Measured properties

Q: What unit cell has been measured for VFeH2O5 (P-1)?
A: 10.5 Å³ per atom.

Q: What unit cell has been measured for C5H8I2N2S2 (P21/c)?
A: b = 22.21 Å.